{"formula": "Fe0.75Mg0.75Al1.5O4 (Fd-3m, cubic spinel, 4.4 K)", "source": "experimental", "saturation moment per atom [μB]": 0.003571}